Aluminium trifluoride (AlF3) is known to have a band gap of 11.0 eV. BaTeH2(OF2)2 is an insulator. Its band gap is 5.9 eV.